Table 2. Band-gap energy of some solids
Material	$E_g$ (eV)
Mn0.47Zn0.53SiN2	3.8
Y2NiMnO6	1.68